How wide is the band gap in Ba₈Sn₄S₁₅? It's about 2.31 eV. Consider Rb₂AgPS₄, which has a band gap of 2.6 eV. KYGeS₄ is a wide-gap material with a band gap of about 3.15 eV. Another example is Cs₂InP₂S₇, with a band gap of 3.24 eV.